| Crystal | Band gap (eV) |
|---|---|
| NaOsO3 | 0.1 |
| W3Os | 0 |
| OsSi2 | 1.4 |
| IrOs3 | 0 |
| Os2Zr | 0 |
| B6P | 3.3 |
| KSbP2S6 | 2.9 |
| CdGeP2 | 1.8 |
| Te2P2O9 | 4.3 |
| SmFe4P12 | 0 |